Eg(BaPS3) = 4.3 eV. Take the band gap of ZnGeP2 to be 2.2 eV. With a band gap of about 1.0 eV, YP is a semiconductor. LiZnPS4 exhibits a band gap of 3.38 eV. The band gap of CdP4 is about 1.0 eV. Rb4GeP4Se12 is a semiconductor with a band gap of 2.0 eV. The conduction band of BaGe7P12 lies approximately 1.6 eV above its valence band. The valence and conduction bands of Zn3Pb3TeP2O14 are separated by 4.9 eV. Consider Cs5P5Se12, which has a band gap of 2.17 eV. CeFe4P12 is a narrow-gap material with a band gap of approximately 0.13 eV.